UB₄ is metallic, so its band gap is 0 eV.

PrNi₂B₂C has no band gap: it is a metal.

BN (hexagonal) is characterized by a band gap of 5.96 eV.

YCo₃B₂ has a band gap of 0 eV. It is a metal.

It takes about 6.97 eV to lift an electron across the band gap of Ba₂Mg(BO₂)₆.

For B (β-rhombohedral), E_g = 1.56 eV.

Ni₂B is a metal (E_g = 0 eV).

Consider RbPAuSe₃, which has a band gap of 1.95 eV.

The band gap of UAu₂Si₂ is 0 eV, as it is metallic.

What is the band gap of Au₅Sn? It has none, as it is a metal.